| Crystal | $E_g$ (eV) |
|---|---|
| Ca2GeGa2S6O | 3.15 |
| BaGeOS2 | 4.43 |
| Ge8Sb2Te11 | 0.58 |
| TiGe2 | 0 |